La3Ga5.5Ta0.5O14 (P321, 300 K) by measurement -> heat capacity 446 J/(mol K)
K2PtCl4 (P4/mmm, 298.15 K) by measurement -> heat capacity 180 J/(mol K)
Nd (P63/mmc, 298.15 K) by measurement -> heat capacity 28 J/(mol K)
AlAs (F-43m, 300 K) by measurement -> heat capacity 43 J/(mol K)